Ca2Sb2O2S3's band gap is approximately 2.36 eV. The valence and conduction bands of YVSe2O8 are separated by 2.7 eV. PbO (tetragonal) is a semiconductor whose band gap is about 1.9 eV. TeO2 is known to have a band gap of 3.8 eV. Gd4O4Se3 is a semiconductor whose band gap is around 1.46 eV. Going from AgBiSeO to La2TiZnO6, the band gap rises from 0.95 eV to 3.9 eV. BiMnO3 is a semiconductor with a band gap of approximately 0.9 eV. BaTi(PO4)2 is characterized by a band gap of around 3.8 eV. The conduction band of DyMn2O5 lies 1.78 eV above its valence band.